compound, source, value [mol% PbO]
"ZrO2 (P42/nmc, powder): Highest PbO content at which the metastable ZrO2-PbO solid solution, crystallised at low temperature, stays tetragonal; with more Pb (30 to 50 mol% PbO) it is cubic", measured, 30